Values from experiment

FeCl3 (R-3) by measurement -> unit cell a = 6.05 Å
Zn0.8Co0.2O (P63mc) by measurement -> unit cell a = 3.253 Å, c = 5.203 Å
Mg5Hg3 (P63/mcm) by measurement -> unit cell a = 8.259 Å, c = 5.931 Å, 21.90 Å³ per atom
SiB2Mo5 (I4/mcm, powder) by measurement -> unit cell a = 6.001 Å, c = 11.022 Å